C28H20F4N6 has a 0.81 eV band gap. The band gap of zinc nitride fluoride (Zn2NF) is 2.8 eV.